In the laboratory, Cs2TiP4O13 (P-1) shows a unit cell of 15.60 Å³ per atom.
In the laboratory, GdMg3 (Fm-3m) shows a unit cell of a = 7.31 Å, 24.41 Å³ per atom.
According to lab measurements, CaPtPb (Pnma, powder) has a unit cell of a = 7.297 Å, b = 4.643 Å, c = 8.169 Å.
In the laboratory, Ir3W (P63/mmc) shows a unit cell of a = 5.496 Å, c = 4.39 Å.
In the laboratory, ReCl5 (P21/c, powder, monoclinic, Re2Cl10 dimers, P21/c setting) shows a unit cell of a = 9.205 Å, b = 11.432 Å, c = 11.924 Å.
In the laboratory, Cr2O3 (R-3c, powder) shows a unit cell of a = 4.959 Å, c = 13.593 Å.
According to lab measurements, ZrCoGa (P63/mmc) has a unit cell of c = 8.193 Å.
According to lab measurements, Co2TiSi (Fm-3m) has a unit cell of a = 5.743 Å.
In the laboratory, EuS (Fm-3m, rocksalt, 298.15 K) shows a unit cell of a = 5.968 Å.
According to lab measurements, NaCuAsO4 (P21/c, 293 K) has a unit cell of 12.06 Å³ per atom.
In the laboratory, ZnO (P63mc, ceramic, wurtzite) shows a unit cell of a = 3.251 Å, c = 5.209 Å.
According to lab measurements, Tb2Ni2In (Cmmm, polycrystal, 60 K) has a unit cell of a = 3.913 Å, b = 14.135 Å, c = 3.691 Å.
In the laboratory, Eu2MnNiO6 (P21/c, powder, 295 K) shows a unit cell of b = 5.525 Å.
In the laboratory, Sb2I2F11 (C2) shows a unit cell of a = 13.283 Å, b = 8.314 Å, c = 5.571 Å.
In the laboratory, Na4UO5 (I4/m, powder, 300 K) shows a unit cell of a = 7.549 Å, c = 4.637 Å.
According to lab measurements, Zr5CuSn3 (P63/mcm) has a unit cell of a = 8.6 Å, c = 5.868 Å.